The accepted value for the gap of GaTe0.65Se0.35 is 1.8 eV.

Cs4GeP4Se12 (Eg = 2.0 eV) is a semiconductor.

The gap in CsHgSbSe3 amounts to about 1.65 eV.

PbTe0.65Se0.35 exhibits a gap of 0.3 eV.